Forbidden gap
- CdGeAs2: 0.53 eV
- NaGe3P3: 2.06 eV
- Cu2.07Zn1.06Ge0.86Si0.10Se4: 1.36 eV
- HgEuGeSe4: 1.97 eV
- Cu2ZnSn0.3Ge0.7S4: 1.98 eV
- Sr(ZnGe)2: 0 eV